The band gap of Cs₃Bi is 0.5 eV.

The band gap in NaBi(WO₄)₂ amounts to 3.47 eV.

BiOBr0.625I0.375's band gap is around 1.84 eV.

AgBi(PS₃)₂ has a wider band gap (1.7 eV) than SnBi₂S₄ (0.54 eV).

Another example is Bi₂ClIO₂, with a band gap of 1.86 eV.